Forbidden gap
- Ga0.878In0.122As0.113Sb0.887: 0.58 eV
- MnSb2S4: 1.0 eV
- NaSb: 0.82 eV
- Ca2GdSbO6: 4.7 eV
- Sb0.4Bi0.6SeI: 1.34 eV
- Mg3Sb2: 0.82 eV
- CsSbS6: 2.25 eV
- ScPdSb: 0.23 eV
- IrSb2: 0.98 eV
- SbO2: 3.26 eV